The gap is 2.88 eV for Cs3Sb0.48Bi1.52Cl9, 3.54 eV for Sb₂PbO₆, 2.48 eV for Rb₃Sb₂Br₉, 1.1 eV for K₃Sb (α), 0.98 eV for IrSb₂, 0.6 eV for SiSbTe₃, 0.62 eV for Ga0.917In0.083As0.079Sb0.921, 0.2 eV for KHgSb, 0.5 eV for Ga0.75In0.25Sb and 0.15 eV for HoNiSb.